For Lu(FeGe)2, the band gap is zero. What is the band gap of Ge3Rh5? It has none, as it is a metal. What is the band gap of Na2MnGe2Se6? It is 1.93 eV. Consider Eu2ZnGe2S6O, which has a band gap of approximately 2.35 eV. Sr2GeSe4's band gap is 2.0 eV. The valence and conduction bands of Cu2ZnSn0.1Ge0.9S4 are separated by about 2.2 eV.